BaRh2P2 is a metallic conductor, and has no band gap. Gallium phosphate has a band gap of about 7.1 eV. CaCd2P2 is a semiconductor whose band gap is around 1.58 eV. InAs0.76P0.24 exhibits a band gap of 0.61 eV. Consider silicon diphosphide, which has a band gap of 2.0 eV. Consider Eu(CdP)2, which has a band gap of 1.23 eV.